copper tantalum nitride (CuTaN2)
Forbidden gap: 1.5 eV

C5H6ClN3O2
Forbidden gap: 2.87 eV

C14H14N2O2
Forbidden gap: 2.5 eV

Na2HC3N3O3
Forbidden gap: 5.06 eV